Consider KThCuS3, which has a band gap of approximately 2.95 eV.

ThSeO's band gap is 1.65 eV.